The gap is 3.22 eV for CoTa2O6, 0 eV for Ti75Ta25, 0 eV for Ta5Ge3, 4.61 eV for GaTaO4, 0 eV for Ta5Si3, 0 eV for Ta3Si, 4.0 eV for Ta2O5, 3.5 eV for Mn4Ta2O9, 4.7 eV for Sr2YTaO6 and 4.6 eV for Sr2Ta2O7.